| Material | $E_g$ (eV) |
|---|---|
| RhSc | 0 |
| RuSb2 | 0.3 |
| URu4B4 | 0 |
| LiAg3(RuO3)2 | 0.1 |
| TiSiRu2 | 0.24 |
| BaRu4Sb12 | 0 |